Mg0.375Mn0.625GeN2
Band gap: 2.7 eV

C24H26N2O2S2
Band gap: 2.74 eV